| Compound | $E_g$ (eV) |
|---|---|
| SnS₂ | 2.2 |
| Y₂S₃ | 2.58 |
| LaBS₃ | 3.18 |
| AsI₃(S₈)₃ | 2.31 |